Table 6. Band gap of some solids
Material	E_g (eV)
NaOsO₃	0.1
Os₂Zr	0